Hf₃N₄ has a wider band gap (1.8 eV) than Sr(ZnN)₂ (1.6 eV). UN has a band gap of 0 eV. It is a metal. The band gap of C₃H₇NO₂S is 4.68 eV. The band gap in CuTaN₂ amounts to 1.5 eV. For Ni(CN)₂, E_g = 2.0 eV.